Measured properties

[experimental] NiS2 (Pa-3, 295 K): Room-temperature frequency of the Ag S-S stretching mode in NiS1.42Se0.58, down from 477.80 cm-1 in pure NiS2: value = 461.98 cm-1
[experimental] S (R-3, polycrystal, 295 K): Raman frequency of the A1g libration of rhombohedral S6 compressed to 20.0 GPa at room temperature (120 cm-1 at ambient pressure in earlier work): value = 202.7 cm-1